Bandgap
- UAsS: 0 eV
- UAl2Si2: 0 eV
- U2Co3Si5: 0 eV
- UN: 0 eV